Na2SrSiS4 is a wide-gap material with a band gap of 3.87 eV.

Consider NaSc(SeO3)2, which has a band gap of approximately 5.5 eV.